Band gap
- Na2KSb: 1.0 eV
- NaSb: 0.82 eV
- Ag3Sb: 0 eV
- AgSbO3 (ilmenite): 2.4 eV
- Al0.8Ga0.2Sb: 1.49 eV
- Ca(ZnSb)2: 0.26 eV